The band gap of C5H6ClN3O2 is about 2.87 eV.

For zirconium mononitride (ZrN), the band gap is zero.

Li0.8Zn0.2Ge1.8Ga0.2N3 is a wide-gap material whose band gap is approximately 3.54 eV.

The valence and conduction bands of Zn0.07Ga0.93N0.93O0.07 are separated by 2.89 eV.

Aluminium nitride (AlN) is an insulator with a band gap of 6.2 eV.

C4H4N6O5 is characterized by a band gap of 2.45 eV.